The conduction band of Ba3Sc0.5In1.5O5Cu2S2 lies approximately 2.09 eV above its valence band.

FeVO₄ is characterized by a band gap of about 2.1 eV.

Another example is Sr₂GaNbO₆, with a band gap of around 3.8 eV.

Consider SrMnGe₂O₆, which has a band gap of 3.39 eV.

Another example is HgO, with a band gap of about 2.2 eV.

C₁₄H₁₄N₂O₂ has a 2.5 eV band gap.